## EuAgSb (P63/mmc, ceramic, hexagonal, Ag site fully occupied, elastic)
Measured results
Debye temperature: 218 K

## HfNi2Sn (Fm-3m, calorimetric)
Measured results
Debye temperature: 280 K

## BaZrO3 (Pm-3m, elastic)
Measured results
Debye temperature: 544 K

## LaIr3Ga2 (P6/mmm, ceramic, hexagonal CeCo3B2-type, calorimetric)
Measured results
Debye temperature: 331 K

## Hf2.055Ni2Sn0.945 (P42/mnm, 94.4% dense, calorimetric)
Measured results
Debye temperature: 318 K

## La3Ru8B6 (Fmmm, ceramic, Ca3Rh8B6-type orthorhombic, calorimetric)
Measured results
Debye temperature: 307 K

## Mo3Ir (Pm-3n, calorimetric)
Measured results
Debye temperature: 452 K

## Mo (Im-3m)
Measured results
Debye temperature: 450 K

## Mg2SiO4 (Pnma, olivine, calorimetric)
Measured results
Debye temperature: 768 K

## RuO2 (P42/mnm, calorimetric)
Measured results
Debye temperature: 569 K

## Ca (Fm-3m)
Measured results
Debye temperature: 230 K

## CuCrSe2 (R3m, polycrystal, elastic)
Measured results
Debye temperature: 198 K

## Bi2Rh3Se2 (C2/m, polycrystal, calorimetric)
Measured results
Debye temperature: 194 K

## Tl(NiSe)2 (I4/mmm, calorimetric)
Measured results
Debye temperature: 175 K

## Nb3Ir (Pm-3n, polycrystal, calorimetric)
Measured results
Debye temperature: 409 K

## LaOs4As12 (Im-3, filled skutterudite, body-centred cubic, calorimetric)
Measured results
Debye temperature: 377 K

## RuO2 (P42/mnm, calorimetric)
Measured results
Debye temperature: 544 K

## FeCr2Te4 (C2/m, calorimetric)
Measured results
Debye temperature: 199 K

## CoF2 (P42/mnm, elastic)
Measured results
Debye temperature: 428 K

## CrSi2 (P6222, elastic)
Measured results
Debye temperature: 793 K

## Cd2Re2O7 (I4122, pyrochlore-derived low-temperature tetragonal phase III, calorimetric)
Measured results
Debye temperature: 458 K

## La3Pt4 (R-3, with under 20% LaPt₂ impurity, from the heat capacity, on a polycrystal)
Measured results
Debye temperature: 178 K

## SrPd2P2 (I4/mmm, calorimetric)
Measured results
Debye temperature: 302 K

## RbBr (Fm-3m, from elastic constants at 4.2 K)
Measured results
Debye temperature: 136 K